Cs₂NaScI₆ has a wider forbidden gap (3.1 eV) than Ba₃Sc₂Ag₂Se₂O₅ (2.58 eV). The forbidden gap of ZnSc₂Se₄ is 1.35 eV. Re₂₄Sc₅ is a metal (E_g = 0 eV).